formula	unit cell (measured)
KAgN2O6 (P21/c)	14.08 Å³ per atom